Gd2CCl2 possesses a band gap of approximately 0.39 eV.

C22H14 (P-1)'s band gap is 1.78 eV.

Y2C3 is a metal (E_g = 0 eV).

Cr2GaC is a metallic conductor, and has no band gap.